H7C3NClF (P21/c, 93 K) by measurement -> unit cell 9.5 Å³ per atom
Ti0.048Mo0.946C0.006 (Im-3m) by measurement -> unit cell a = 3.15 Å
Eu5Si3O12F (P63/m) by measurement -> unit cell a = 9.55 Å, c = 7.04 Å, 13.2 Å³ per atom
H4PbC4SO4 (Iba2, 180 K) by measurement -> unit cell a = 9.06 Å, b = 19.29 Å, c = 7.55 Å, 11.8 Å³ per atom
Sr2Cr3As2O3 (P4/mmm, powder, tetragonal layered oxide arsenide, 300 K) by measurement -> unit cell a = 4.04 Å, c = 9.33 Å
AgCrS2 (R3m, powder, rhombohedral, hexagonal setting, 300 K) by measurement -> unit cell a = 3.5 Å, c = 20.54 Å
NiP4O11 (P21/c, 299 K) by measurement -> unit cell 12.9 Å³ per atom
NaZnFe2P3O12 (P212121, 293 K) by measurement -> unit cell a = 5.12 Å, b = 12.21 Å, c = 15.07 Å, 12.4 Å³ per atom
CuH12C6N2O8 (Fdd2, 293 K) by measurement -> unit cell a = 13.85 Å, b = 16.45 Å, c = 9.11 Å, 8.9 Å³ per atom
Pr4Se3O4 (Amm2) by measurement -> unit cell a = 8.5 Å
KZrCuF7 (Cmcm) by measurement -> unit cell a = 8.3 Å, b = 12.76 Å, c = 10.12 Å, 13.4 Å³ per atom
Tm0.5Dy0.5Al2 (Fd-3m) by measurement -> unit cell a = 7.81 Å
Dy3Ru2In4 (P-6, powder) by measurement -> unit cell a = 7.98 Å, c = 3.66 Å
LuAgO2 (R-3m, powder) by measurement -> unit cell a = 3.41 Å, c = 18.59 Å
MgCr1.5Rh0.5O4 (Fd-3m, cubic spinel solid solution, 300 K) by measurement -> unit cell a = 8.39 Å
Nd(OH)2Cl (P21/m) by measurement -> unit cell a = 6.21 Å, b = 3.88 Å, c = 6.82 Å
Ba3Cu3Sc4O12 (I4/mcm, powder, tetragonal) by measurement -> unit cell a = 11.9 Å, c = 8.4 Å
YCu2Bi2Se2O4 (I4/mmm) by measurement -> unit cell a = 3.86 Å, c = 24.43 Å, 16.6 Å³ per atom
Rb2ScSi4O10F (I4/m, 298 K) by measurement -> unit cell a = 11.26 Å, c = 8.31 Å, 14.6 Å³ per atom
C8H5ClN4 (P-1, 187 K) by measurement -> unit cell a = 3.75 Å, b = 10.1 Å, c = 11.31 Å
Gd2AlGe3 (Pnma, polycrystal) by measurement -> unit cell a = 6.8 Å, b = 4.23 Å, c = 17.82 Å
TiSb (P63/mmc) by measurement -> unit cell a = 4.1 Å, c = 6.28 Å, 22.9 Å³ per atom
Na3VSi4H2O12 (P-1) by measurement -> unit cell 12.0 Å³ per atom
LaNb2AgO7 (I41/acd) by measurement -> unit cell a = 7.78 Å, c = 42.59 Å, 14.6 Å³ per atom